ScSi
Forbidden gap: 0 eV

NaScTe2
Forbidden gap: 1.2 eV

Sc2Se3
Forbidden gap: 2.13 eV

Gd4Ti(SeO)4
Forbidden gap: 0.38 eV

Cu1.1Al0.9Se1.9
Forbidden gap: 2.61 eV

CaSe
Forbidden gap: 3.85 eV

Cu2CdGeSe4
Forbidden gap: 1.2 eV

Cd0.37Zn0.63Se
Forbidden gap: 2.23 eV

SnZr0.58Ti0.42Se3
Forbidden gap: 0.78 eV

Na6ZnSe4
Forbidden gap: 3.0 eV